Experimental results

compound, source, value [K]
"CaCo(SiO3)2 (C2/c, polycrystal): Temperature of the transition from the paramagnetic to the antiferromagnetic state on cooling CaCoSi2O6 (Néel temperature), from the magnetic susceptibility in 0.01 T", experimental, 11
"CdSnAs2 (I-42d): Approximate order-disorder temperature of CdSnAs2: on heating above it, the chalcopyrite order of Cd and Sn is lost and they share the cation sites at random (zinc blende structure), just below melting at about 869 K", experimental, 860